The band gap is 2.66 eV for Sr4V2(Se2O7)3, 3.3 eV for Sr2ZnGe2OS6, 2.29 eV for Sr2InO3CuS, 4.0 eV for Sr2Sb2O7, 0.89 eV for Sr3.00N0.97O0.050Bi1.060, 2.43 eV for Sr2GaO3CuS, 0 eV for SrGe3, 0 eV for SrPt2Bi2, 1.8 eV for SrNbO2N and 3.36 eV for Sr2TiO3F2.